| Compound | Bandgap (eV) |
|---|---|
| CuLa₃GeS₇ | 2.57 |
| Cu2.03Zn1.04Ge0.66Si0.31Se4 | 1.47 |
| CuBS₂ | 3.61 |
| RbHfCuS₃ | 1.7 |
| copper(II) tantalate (CuTa₂O₆) | 2.4 |
| Cu₆Ge₆O₁₈ | 3.47 |